Measured properties

InS (Pnnm, powder, P21/n setting, 295 K): Monoclinic angle beta of the high-pressure P21/c form of InS (space group 14, P21/n setting with b = 10.7668 A as the unique axis), measured at 7.9 GPa and 295 K. The angle is 90 degrees by symmetry in the Pnnm form, so the change of structure opens it by 0.88 degree at this pressure by measurement -> value 90.88 degree